Take the band gap of In2Cu0.9AgTe4 to be approximately 0.89 eV.

The valence and conduction bands of copper gallium ditelluride (CuGaTe₂) are separated by approximately 1.23 eV.